The band gap of U3Bi4Ni3 is 0.1 eV.

UFe2Si2 is a metal (E_g = 0 eV).